With a band gap of around 2.01 eV, SnS1.88Se0.12 is a semiconductor.

What is the band gap of CsSnCl3? It is around 2.8 eV.

For UCu2Sn, the band gap is zero.

For Li2HgSnSe4, E_g = 1.93 eV.